The band gap is 0.24 eV for Bi1.5Sb0.5Te1.7Se1.3, 1.48 eV for cadmium(II) telluride (CdTe), 0 eV for thorium disilicide and 0 eV for Ir2Th.